Values from experiment

compound	unit cell (measured)
NbCo2 (Fd-3m)	a = 6.774 Å, 12.95 Å³ per atom
Ca3Cu8Sn4 (P63mc)	a = 9.125 Å, c = 7.728 Å